cadmium(II) telluride
Band gap: 1.48 eV

Hg₃In₂Te₆
Band gap: 0.72 eV

Ag₈GeTe₆
Band gap: 0.43 eV

Mo0.91W0.09Te2
Band gap: 0.98 eV

SnSe0.7Te0.3
Band gap: 0.64 eV

Ga2Se0.6Te2.4
Band gap: 1.2 eV

K₂ZnTe₂
Band gap: 3.0 eV

samarium(III) telluride (Sm₂Te₃)
Band gap: 0.7 eV

niobium tetratelluride (NbTe₄)
Band gap: 0 eV

GST-225 (Ge₂Sb₂Te₅)
Band gap: 0.5 eV